Experimental results

compound & method & value [A^3 per formula unit] \\
\hline
YVO4 (I41/amd, powder): Volume per formula unit with Sc on 90% of the Y sites, in YVO4 that also has 2% Bi (down from 79.9 A^3 without Sc) & experiment & 71.5 \\